YVSe2O8 is known to have a gap of 2.7 eV. LiVCuO4 is characterized by a gap of 2.15 eV.